Band gap
- GaAs0.2Sb0.8: 0.68 eV
- K7TaAs4: 1.8 eV
- Ga0.878In0.122As0.113Sb0.887: 0.58 eV
- GaP0.8As0.2: 2.2 eV